MgGeP₂ possesses a band gap of about 2.0 eV.

Eu₂MnGe₂S₆O exhibits a band gap of 2.34 eV.

Ge₃₀P₁₆Te₈ is a semiconductor with a band gap of 0.62 eV.

For Ge0.946Sn0.054, E_g = 0.61 eV.